| Material | $E_g$ (eV) |
|---|---|
| Ge₃Bi₂Te₆ | 0.24 |
| lithium metagermanate | 6.0 |
| Y₃Pt₄Ge₁₃ | 0 |
| BGGSe (BaGa₂GeSe₆) | 2.22 |
| Ba₃GeS₅ | 3.0 |
| GeSbBiTe₄ | 0.2 |
| Tl₂HgGeSe₄ | 1.28 |
| Y₃Os₄Ge₁₃ | 0 |
| Sr₁₈Ge₉O₅S₃₁ | 3.61 |
| copper cadmium germanium selenide (Cu₂CdGeSe₄) | 1.2 |